CuBiS2
Forbidden gap: 1.65 eV

RbZnAgS2
Forbidden gap: 2.05 eV

Li2PbSiS4
Forbidden gap: 2.51 eV

CeSF
Forbidden gap: 2.08 eV

GeS0.63Se0.37
Forbidden gap: 1.42 eV

TlSbS2
Forbidden gap: 1.56 eV